CeMg has no energy gap: it is a metal. With an energy gap of approximately 3.5 eV, CdI2 is a wide-gap material. The accepted value for the energy gap of Tl2CdGeSe4 is 1.71 eV. KAgCdS2 is a semiconductor with an energy gap of about 1.92 eV. Eg(Cd0.9432Zn0.0568Te) = 1.55 eV. The valence and conduction bands of CdF2 are separated by about 8.0 eV. The energy gap in Cd3PCl3 amounts to 2.7 eV. Cd2P3Cl is characterized by an energy gap of 1.87 eV. Eg(Ca2CdAs2) = 1.0 eV. The accepted value for the energy gap of Zn0.97Cd0.03Se is approximately 2.66 eV.